K₂SbF₂Cl₃ has a band gap of around 4.01 eV. Consider RbF, which has a band gap of 10.3 eV. The valence and conduction bands of AgF₂ are separated by about 2.2 eV. AlF₃ is an insulator whose band gap is about 11.0 eV. GdSF (E_g = 2.53 eV) is a semiconductor. E_g(Sr₂TiO₃F₂) = 3.36 eV.